Researchers measured Y0.95Sc0.05PO4 (I41/amd, 295 K) and found that its unit cell is a = 6.872 Å, c = 6.01 Å.
When C6H5ON2SF3 (Pnma) is measured, the unit cell is a = 17.426 Å, b = 6.945 Å, c = 6.816 Å, 11.46 Å³ per atom.
Researchers measured Nd1.5Sr0.5NiO4 (I4/mmm, 295 K) and found that its unit cell is a = 3.776 Å, c = 12.485 Å.
Researchers measured RbCdN3O6 (R3) and found that its unit cell is a = 7.629 Å, c = 9.236 Å, 14.11 Å³ per atom.
Researchers measured Cs3ZnBr5 (I4/mcm) and found that its unit cell is a = 9.633 Å, c = 15.141 Å.
When BaSi3SnO9 (P-6c2) is measured, the unit cell is a = 6.728 Å, c = 9.838 Å, 13.77 Å³ per atom.
Researchers measured Eu(AlSi)2 (P-3m1, 298 K) and found that its unit cell is a = 4.178 Å, c = 7.249 Å.
When KMgPH12O10 (Pmn21) is measured, the unit cell is a = 6.892 Å, b = 6.166 Å, c = 11.139 Å, 9.47 Å³ per atom.
Researchers measured Co3BO5 (Pbam, ludwigite, orthorhombic, Pbam setting, 296 K) and found that its unit cell is a = 9.274 Å.
When Fe2P (P-62m, powder) is measured, the unit cell is a = 5.868 Å, c = 3.457 Å.
When Na2SrV4O12 (P4/nbm) is measured, the unit cell is a = 10.634 Å, c = 4.962 Å, 14.77 Å³ per atom.
Researchers measured K2RuNCl5O (P212121) and found that its unit cell is a = 6.88 Å, b = 10.363 Å, c = 13.292 Å, 23.69 Å³ per atom.